Laboratory data

## HfC (Fm-3m)
Lab-measured results
Young's modulus: 428 GPa

## Gd2SrAl2O7 (I4/mmm, polycrystal, 95.5% dense)
Lab-measured results
Young's modulus: 258 GPa

## Y (P63/mmc)
Lab-measured results
Young's modulus: 63 GPa

## Hf2.055Ni2Sn0.945 (P42/mnm, 94.4% dense, 295 K)
Lab-measured results
Young's modulus: 195 GPa

## TaC (Fm-3m)
Lab-measured results
Young's modulus: 537 GPa

## Cr (Im-3m)
Lab-measured results
Young's modulus: 280 GPa

## Ti0.126Mo0.865C0.009 (Im-3m, 295 K)
Lab-measured results
Young's modulus: 286 GPa

## SiO2 (P42/mnm)
Lab-measured results
Young's modulus: 536 GPa

## Ti0.924Sn0.022Mo0.054 (Im-3m, bcc beta, 300 K)
Lab-measured results
Young's modulus: 85 GPa

## Ga2O3 (Pna21, film, (001) face)
Lab-measured results
Young's modulus: 256 GPa

## TaSi2 (P6222)
Lab-measured results
Young's modulus: 359 GPa

## HfC (Fm-3m)
Lab-measured results
Young's modulus: 461 GPa

## Y2SiO5 (C2/c, polycrystal)
Lab-measured results
Young's modulus: 155 GPa